The band gap in LiZnPS4 amounts to 3.38 eV. Another example is LiFeP2O7, with a band gap of 2.58 eV.